strontium monosulfide
Band-gap energy: 4.1 eV

strontium magnesium tungstate
Band-gap energy: 3.6 eV

SrEr2S4
Band-gap energy: 3.54 eV

strontium bromoiodide
Band-gap energy: 5.7 eV